Eg(CuPb13Sb7S24) = 1.44 eV.

Pb2Pd(SeO3)2Cl2 (Eg = 1.96 eV) is a semiconductor.